Cu2FeSiS4 (Pmn21, powder, 2 K) | experimental | unit cell a = 7.412 Å, b = 6.397 Å, c = 6.135 Å